Reported measurements

| composition | value [GPa], measured |
|---|---|
| LaSi2Ru3 (P6/mmm, powder): Approximate pressure at which a possible subtle transition from P6/mmm to a slightly distorted hexagonal structure begins on compression at room temperature, with a jump in c between 14.1 and 17.3 GPa (the paper's abstract puts it above about 11.5 GPa; freezing of the neon medium may contribute) | 14 |
| Fe (Im-3m, 300 K): Elastic constant C13 of iron after the change from bcc to hcp (epsilon), under 24 GPa of pressure at 300 K; the value for the hcp phase itself, not a difference | 125 |
| LiGaO2 (R-3m, powder, 1123 K): Approximate pressure at which the R-3m (alpha) phase of LiGaO2 was seen to form from the ambient orthorhombic Pna21 (beta) phase at about 850 °C; R-3m is the high-pressure phase (a formation condition, not a reversed equilibrium boundary) | 3 |
| GaSb (F-43m): Pressure at which zinc-blende GaSb transforms on compression to a site-disordered orthorhombic Imma phase (earlier reported as beta-tin) | 7 |
| MgTiO3 (R-3): Isothermal bulk modulus of the unit cell, -V dP/dV, from the shrinkage of the cell volume under pressures below about 10 GPa | 161 |
| LaGaO3 (R-3c): Pressure at which LaGaO3 transforms, on compression at room temperature, from the orthorhombic Pbnm phase into the rhombohedral R-3c phase (first order; R-3c is the high-pressure phase) | 2.3 |
| Eu2O3 (Ia-3, powder, cubic C-type to hexagonal A-type): onset of cubic to hexagonal transition | 5.3 |
| Ti (P63/mmc, 300 K): Elastic constant C13 of Ti after the change from hcp to the omega phase (P6/mmm), near 300 K; the omega phase's own value, not a difference (hcp Ti: 69.0 GPa) | 60.8 |
| B2Mo (R-3m, powder): Zero-pressure bulk modulus B0 = -V dP/dV of beta-MoB2, from a Birch-Murnaghan fit to the fall of cell volume with pressure (run to 35.5 GPa, with a slight softening reported above 26.6 GPa) | 299 |
| As (Cmce): Pressure at which metastable Cmce black arsenic begins to transform to R-3m grey arsenic on room-temperature compression (the phases coexist to 4.09 GPa and conversion is complete at 4.92 GPa); an onset, not an equilibrium pressure | 1.51 |
| LuVO4 (I41/a): Pressure at which scheelite-type LuVO4 transforms to the monoclinic fergusonite structure on compression | 21 |
| RuBr3 (R-3, powder, alpha, rhombohedral honeycomb layered, 295 K): alpha to alpha' structural dimerization at room temperature | 2.5 |